Consider KFeS₂, which has a forbidden gap of around 0.35 eV. The forbidden gap is 6.2 eV in KNiF₃, against 1.82 eV in K₂PdBr₄. Cs₂KBiCl₆ has a forbidden gap of about 3.35 eV. How wide is the forbidden gap in KBr? It's about 7.4 eV. The forbidden gap in KSr₄B₃O₉ amounts to about 3.91 eV.